PbTe0.45Se0.35S0.2 is characterized by a gap of around 0.34 eV.

How wide is the gap in Ag₆PS₅Cl? It's 2.01 eV.

How wide is the gap in K₂ZnS₂? It's approximately 3.9 eV.

The gap of Rb₂TiCu₂S₄ is 2.19 eV.

EuS has a gap of 1.65 eV.

SrCuSF is known to have a gap of around 3.1 eV.

Take the gap of BaHf0.365Zr0.635S3 to be around 1.89 eV.

Another example is CuBS₂, with a gap of 3.61 eV.

For Ca₂Sb₂O₂S₃, the gap is about 2.36 eV.

Consider HgBi₂S₄, which has a gap of around 1.41 eV.